| Crystal | $E_g$ (eV) |
|---|---|
| BaMg₃SiN₄ | 4.0 |
| Ge0.8Si0.2 | 0.86 |
| Mn₄Si₇ | 0.6 |
| LaRuSi₃ | 0 |